For SrGeOS2, the energy gap is 3.9 eV.

SrSn0.8Al0.2O3 has a 4.0 eV energy gap.

What is the energy gap of SrNi2Ge2? It has none, as it is a metal.

The conduction band of Na2SrGeS4 lies approximately 3.8 eV above its valence band.

Sr3SiO is a semiconductor. Its energy gap is 0.84 eV.

Sr0.97La0.03TiO3's energy gap is approximately 3.12 eV.

For SrIr2, the energy gap is zero.

SrOs4Sb12 is a metal (Eg = 0 eV).

The accepted value for the energy gap of SrLa4Ti4O15 is 3.82 eV.

SrSnO3 exhibits an energy gap of around 4.16 eV.